Reported measurements

[measured] Sn1.02Ge0.94S2.93Se0.10 (P21/c): unit cell = a = 7.27 Å, b = 10.197 Å, c = 6.846 Å
[measured] CaCo4Te4Cl2O12 (C2/c, 296 K): unit cell = 15.96 Å³ per atom
[measured] YCo5 (P6/mmm): unit cell = a = 4.935 Å, c = 3.964 Å
[measured] Ca3SnH2 (Cmcm, 296 K): unit cell = a = 8.866 Å, b = 11.371 Å, c = 5.22 Å, 21.93 Å³ per atom
[measured] ErSb (Fm-3m, polycrystal): unit cell = a = 6.117 Å
[measured] AlBiTeCl4 (I-4): unit cell = a = 12.273 Å, c = 11.454 Å, 30.81 Å³ per atom
[measured] Cs2ZnGe3Se8 (P212121, 293 K): unit cell = a = 7.576 Å, b = 12.619 Å, c = 17.654 Å, 30.14 Å³ per atom
[measured] KCuBi2S4 (Cmc21): unit cell = a = 4.027 Å, b = 13.77 Å, c = 14.259 Å, 24.71 Å³ per atom
[measured] ZnCrF6 (R-3c): unit cell = a = 5.026 Å, c = 13.337 Å
[measured] Ga0.6Ni0.4Co (Pm-3m, 295 K): unit cell = a = 2.86 Å
[measured] (NH4)2SnCl6 (Fm-3m, powder, 298 K): unit cell = a = 10.06 Å
[measured] C10H8NO (P-1, 100 K): unit cell = 9.71 Å³ per atom
[measured] NiS (R3m): unit cell = a = 9.597 Å, c = 3.158 Å, 13.99 Å³ per atom
[measured] Na2Si3H2O8 (P21/c): unit cell = 12.32 Å³ per atom
[measured] SrCrO4 (P21/c): unit cell = 14.26 Å³ per atom
[measured] ThIrGe (Pnma, powder, TiNiSi-type orthorhombic, 300 K): unit cell = a = 7.227 Å, b = 4.383 Å, c = 7.707 Å
[measured] NaNO2 (Imm2, 120 K): unit cell = a = 3.518 Å, b = 5.382 Å, c = 5.535 Å
[measured] Zn0.95Mg0.05O (P63mc, wurtzite, 300 K): unit cell = a = 3.25 Å, c = 5.211 Å
[measured] Ca0.98Nd1.02CoO4 (I4/mmm): unit cell = a = 3.743 Å, c = 11.937 Å
[measured] MoH2Cl2O3 (Pmn21): unit cell = a = 9.23 Å, b = 3.89 Å, c = 6.913 Å, 15.51 Å³ per atom
[measured] AlFeF5 (Immm): unit cell = a = 3.557 Å, b = 6.203 Å, c = 7.429 Å, 11.71 Å³ per atom
[measured] CsCdSb (P4/nmm, 100 K): unit cell = a = 4.888 Å
[measured] MnPHO3 (P21/c): unit cell = 11.80 Å³ per atom
[measured] KNa2EuSi8O24 (C2/m, 298 K): unit cell = 15.35 Å³ per atom
[measured] KAl2Br7 (P21/c): unit cell = 34.86 Å³ per atom
[measured] Er2Mn2O7 (Fd-3m): unit cell = a = 9.888 Å
[measured] CH5N2SnBr3 (Pm-3m, film): unit cell = a = 6.05 Å
[measured] UMn2Si2 (I4/mmm): unit cell = a = 3.91 Å, c = 10.3 Å, 15.75 Å³ per atom
[measured] ZnSO4 (Pnma): unit cell = a = 8.604 Å, b = 6.746 Å, c = 4.774 Å
[measured] TbCrO3 (Pnma, powder): unit cell = a = 5.519 Å, b = 7.579 Å, c = 5.294 Å
[measured] Mn2As2O7 (C2/m, 295 K): unit cell = a = 6.745 Å, b = 8.756 Å, c = 4.8 Å
[measured] Cr2Si2Te6 (R-3, powder, layered rhombohedral, hexagonal setting): unit cell = a = 6.772 Å, c = 20.671 Å